Cs2Au2I6 is known to have a band gap of 1.31 eV.

Au5Sn has no band gap: it is a metal.

Au2Al has a band gap of 0 eV. It is a metal.

AuGa2 is a metal (E_g = 0 eV).

LaAuSb2 has a band gap of 0 eV. It is a metal.

PrAu2Si2 has no band gap: it is a metal.

Going from Tl2Au4S3 to K2Au2SnS4, the band gap rises from 1.63 eV to 2.78 eV.

Nickel monoarsenide (NiAs) is a metallic conductor, and has no band gap.

The band gap of Nb2AsC is 0 eV, as it is metallic.